Values from experiment

- Ce2BiO2 (I4/mmm, film, 2 K): Field-induced saturation magnetisation per Ce (approximate) at 2 K of a Ce2BiO2 film compressed biaxially by about 1.2% in the (001) plane (a = 0.399 nm against 0.40369 nm in bulk); the authors saw no effect of substrate strain on the properties: value (measured) 1 muB per Ce